| Material | Bandgap (eV) |
|---|---|
| KCu3S2 | 1.46 |
| Cu2WO4 | 1.97 |
| Cu5Zn8 | 0 |
| CuBi(WO4)2 | 1.8 |
| CuSeTe | 0 |
| Sr2GaO3CuSe | 1.86 |